For Ti0.9532V0.0468O2, $E_g$ = 3.12 eV. How wide is the band gap in Sr3Al2O6? It's approximately 6.3 eV. The conduction band of Si3(BiO3)4 lies approximately 4.35 eV above its valence band. Another example is V4O7, with a band gap of 0.15 eV. LiGaO2 ($E_g$ = 5.6 eV) is an insulator. UO3 is a semiconductor whose band gap is about 2.3 eV.